Table 6. Gap of some solids
Material	E_g (eV)
yttrium tetraboride	0
Y4AlSiNO8	4.56
yttrium nitride (YN)	1.5
yttrium indium oxide (YInO3)	3.8
Y3GaS6	2.88
AgYSiS4	3.18